Take the band gap of VI3 to be about 0.7 eV. BiI0.3Br0.7 has a 0.2 eV band gap. With a band gap of about 2.4 eV, SnI2 is a semiconductor. The band gap of Bi4ClI3O4 is about 1.81 eV.